Table 1. Band gap of some solids
Material	E_g (eV)
RbSn2Br5	3.08
mercuric bromoiodide	2.7
InSb2Se4Br	1.35
bismuth sulfobromide (BiSBr)	1.88